AuIn₅Te₈ is characterized by a bandgap of 0.77 eV.

TeI (α) exhibits a bandgap of approximately 1.32 eV.